Some typical values of the band gap are 2.39 eV for TlPb2Br0.5I4.5, 1.5 eV for BiSeBr, 4.39 eV for CuAlBr4, 2.86 eV for CsPbBr0.3Cl2.7, 2.02 eV for Bi4Br3IO4, 1.95 eV for Ag6PS5Br, 2.05 eV for Cs3Bi2I6Br3, 2.13 eV for InBr, 0.1 eV for BiBr0.5I0.5 and 0 eV for LaPd2B2C.